The forbidden gap of HgSO₄ is 4.13 eV.

Eg(C₂₄H₂₆N₂O₂S₂) = 2.74 eV.

The accepted value for the forbidden gap of SbTaO₄ is around 3.7 eV.

How wide is the forbidden gap in BaPd(IO₃)₄? It's 1.97 eV.

What is the forbidden gap of BaPd(SeO₃)₂? It is about 2.15 eV.

The forbidden gap of YFeO₃ (2.6 eV) is narrower than that of TaO₂F (4.1 eV).

SrAl₂O₄ possesses a forbidden gap of 6.5 eV.

The valence and conduction bands of Zn₂In₂O₅ are separated by 2.9 eV.

How wide is the forbidden gap in Li₃TaO₄? It's approximately 4.65 eV.